Experimental results

[experimental] NbAlRu2 (Fm-3m, polycrystal, subtracted, 300 K): thermal conductivity = 5.6 W/(m K)
[experimental] Ga2O3 (C2/m, along b, 295 K): thermal conductivity = 27 W/(m K)
[experimental] Cd0.33Mn0.67Te (F-43m, 295 K): thermal conductivity = 1.705 W/(m K)
[experimental] SrWO4 (I41/a, in the basal plane, 303.15 K): thermal conductivity = 3.133 W/(m K)
[experimental] Sc0.18Al0.82N (P63mc, 200 nm, along c, 295 K): thermal conductivity = 4.7 W/(m K)
[experimental] NaCl (Fm-3m, 295 K): thermal conductivity = 6.32 W/(m K)
[experimental] AgInTe2 (I-42d, polycrystal, 295 K): thermal conductivity = 2.05 W/(m K)
[experimental] Ho3Al5O12 (Ia-3d, 300 K): thermal conductivity = 9.3 W/(m K)
[experimental] AgBr (Fm-3m, 295 K): thermal conductivity = 1.1 W/(m K)
[experimental] CrSiTe3 (R-3, in the basal plane, 300 K): thermal conductivity = 1 W/(m K)
[experimental] Pb0.9Sn0.1Te0.9Se0.1 (Fm-3m, subtracted, 295 K): thermal conductivity = 0.94 W/(m K)
[experimental] AlN (P63mc, 295 K): thermal conductivity = 316 W/(m K)